| composition | value [Mrad/s], measured |
|---|---|
| Zr2Ni (I4/mcm, polycrystal, 10 K): Nuclear quadrupole angular frequency ω0 (magnitude, proportional to the local electric-field gradient) of trace 181Ta impurity atoms on the Zr site of Zr2Ni at 10 K | 601 |